Values from experiment

Task: give the experimental result for TlGaTe2 (I4/mcm).
Answer: hole mass 0.73 m_e

Q: What hole mass has been measured for Pb0.81Sn0.19Se (Fm-3m, 4.2 K)?
A: 0.008 m_e.

Q: What hole mass has been measured for GaSb (F-43m, heavy holes)?
A: 0.29 m_e.